Rhenium disilicide and SiHO0.14 have band gaps of 0.13 and 2.47 eV, respectively. Beryllium aluminium silicate is an insulator. Its band gap is around 8.9 eV. What is the band gap of Ce2Ni3Si5? It has none, as it is a metal.